Pt0.08Pd0.92 (Fm-3m, nanostructure) | experimental | unit cell a = 3.896 Å
KNO3 (R3m) | experimental | unit cell a = 5.487 Å, c = 9.156 Å, 15.92 Å³ per atom
KYbF4 (P32, 293 K) | experimental | unit cell a = 13.754 Å, c = 9.891 Å, 15.00 Å³ per atom
Ce(FeSb3)4 (Im-3, polycrystal) | experimental | unit cell a = 9.14 Å